The band gap of CeCu2Ge2 is 0 eV, as it is metallic.

For BaCu2Ge0.3Sn0.7Se4, E_g = 1.57 eV.

GeAs is known to have a band gap of 0.8 eV.

The valence and conduction bands of Pb0.94Ge0.06Se are separated by 0.28 eV.